Zn0.83Cd0.17Se (Eg = 2.49 eV) is a semiconductor.

HfS1.2Se0.8 is a semiconductor whose energy gap is about 1.66 eV.